BiZn₂VO₆ is a semiconductor. Its band gap is 2.4 eV. Another example is Na₂CaV₄O₁₂, with a band gap of approximately 2.92 eV. Take the band gap of LaGdCuO₄ to be 1.8 eV. E_g(LiAg₃(RuO₃)₂) = 0.1 eV. RbOs₂O₆ is a metal, with no band gap. Consider lithium tungsten oxide, which has a band gap of about 4.1 eV.